The forbidden gap of Mn(SbO2)2 is 2.65 eV.

Manganese selenide has a wider forbidden gap (2.5 eV) than Cu2.05Mn0.98Sn0.99Se4 (1.21 eV).

For SrMnGe2O6, Eg = 3.39 eV.

For Zn0.25Mn0.75Ga2Se4, Eg = 2.52 eV.

Mn3Sn has a forbidden gap of 0 eV. It is a metal.